With a band gap of about 0.95 eV, NaSnP is a semiconductor. The band gap in SnZr0.58Ti0.42Se3 amounts to around 0.78 eV. CsInSn2Se6 is a semiconductor with a band gap of 1.78 eV. UCoSn is a metal, with no band gap.